Values from experiment

When Ga2O3 (C2/m) is measured, the elastic constant C25 is -4 GPa.